| Crystal | Eg (eV) |
|---|---|
| CoTiO3 | 2.25 |
| BaSnO3 | 3.1 |
| Ca2PbO4 | 2.94 |
| BiCuOS0.5Se0.5 | 0.89 |
| BiOBr0.375I0.625 | 1.76 |
| CaO | 7.0 |